The bandgap in KSnSb amounts to 0.54 eV. The conduction band of Sn2SbS1.5Se0.5I3 lies 1.55 eV above its valence band.